What is the band gap of niobium(III) nitride (NbN)? It has none, as it is a metal. With a band gap of about 3.79 eV, thorium nitride chloride (ThNCl) is a wide-gap material. The band gap of niobium subnitride is 0 eV, as it is metallic. CH₄N₂O has a 6.18 eV band gap. What is the band gap of Y₄AlSiNO₈? It is about 4.56 eV. Silicon nitride (Si₃N₄) ($E_g$ = 5.05 eV) is an insulator. C₁₆H₂₂Br₆F₂N₂Sn possesses a band gap of 2.58 eV. With a band gap of 3.8 eV, C₈H₆Cl₂N₂ is a wide-gap material. The accepted value for the band gap of BN (hexagonal) is approximately 5.96 eV. The accepted value for the band gap of manganese germanium nitride (MnGeN₂) is approximately 2.5 eV.